| Compound | Band gap (eV) |
|---|---|
| Bi2ZnOB2O6 | 3.03 |
| Ag0.65Bi0.45I2 | 1.5 |
| Nb3Bi | 0 |
| BiOF | 3.6 |
| Sr2F2Bi0.667S2 | 1.85 |
| LaPdBi | 0.05 |
| Bi2Mo3O12 | 2.88 |
| TlBiP2S6 | 1.81 |
| Mg3Sb1.2Bi0.8 | 0.24 |
| DyBi | 0 |